Bandgap
- Ba2Hf0.96Zr1.04S6: 1.92 eV
- CsBiGeS4: 2.28 eV
- CdDy2S4: 2.5 eV
- Li2SrGeS4: 3.75 eV
- Cs2CdGe3S8: 3.38 eV
- PbTe0.5Se0.35S0.15: 0.33 eV
- NbPS: 0 eV
- CuLa3GeS7: 2.57 eV
- bismuth sulphide (Bi2S3): 1.3 eV
- Cu3GdS3: 1.62 eV